Laboratory data

- Bi (R-3m, 300 K): Bulk modulus B0 of the bcc phase of Bi (high-pressure Bi-V, in place of R-3m), extrapolated to zero pressure by a Vinet fit to compression data up to 222 GPa at 300 K (B0' = 6.303, V0 = 31.60 A^3 per atom); the value itself, not a change: value (experimental) 35.22 GPa
- NiS (R3m): Volume response to hydrostatic pressure (not biaxial strain): zero-pressure bulk modulus -V dP/dV from a Birch-Murnaghan fit of the cell volume up to 34.7 GPa at room temperature; positive means the cell shrinks under pressure, and no phase transition occurs: value (experimental) 111 GPa
- C10H22 (P-1, 295 K): Pressure at which liquid n-decane freezes at room temperature, that is, the hydrostatic pressure that raises the crystal's melting point to room temperature: value (experimental) 0.3 GPa
- BaTiO3 (P4mm, powder): Pressure (approximate) at which ferroelectric tetragonal BaTiO3 turns cubic on compression, as seen in its Raman spectrum: value (experimental) 2 GPa
- MgSO4 (Cmcm, powder, 295 K): Zero-pressure incompressibility of the b axis (Cmcm, b = 7.88 A) under hydrostatic pressure, in the volume-like convention Kb = -(b/3) dP/db (positive: the axis shortens), from a Birch-Murnaghan fit to three points between 0 and 6.36 GPa at room temperature: value (experimental) 61.68 GPa
- PtSe2 (P-3m1): Approximate pressure at which the linewidths of the Raman modes of PtSe2 show an anomaly on compression, together with an anomaly in the resistance; the authors link it to a change from type-II to type-I Dirac points: value (experimental) 10 GPa
- ZnFe2O4 (Fd-3m, spinel to CaFe2O4-type orthorhombic, 300 K): onset on compression, spinel to CaFe2O4-type; complete at 34.2 GPa: value (experimental) 24.6 GPa
- BaFe2As2 (I4/mmm, powder, tetragonal to collapsed tetragonal, 300 K): tetragonal to collapsed tetragonal: value (experimental) 27 GPa